Zn0.92Cd0.08Se is a semiconductor with a forbidden gap of 2.61 eV. It takes approximately 1.7 eV to lift an electron across the forbidden gap of Tl4SiSe4. Sr0.25Pb1.75GeSe4's forbidden gap is 1.45 eV. With a forbidden gap of 1.25 eV, InSe is a semiconductor. Going from GeS0.63Se0.37 to LiGaGe2Se6, the forbidden gap rises from 1.42 eV to 2.64 eV.